Bandgap
- Cd(SbO3)2: 3.48 eV
- YbMnO3: 1.35 eV
- Na2HC3N3O3: 5.06 eV
- SrGeOS2: 3.9 eV